The band gap in K₂Cd₂Te₃ amounts to 1.93 eV. What is the band gap of Zn₂Te₃O₈? It is around 3.75 eV.